Another example is NH4Be2BO3F2, with a band gap of 8.12 eV. Na2H3C3N3O4 has a band gap of approximately 5.06 eV. Sr3.00N0.97O0.050Bi1.060 has a 0.89 eV band gap. TaN is a metal ($E_g$ = 0 eV).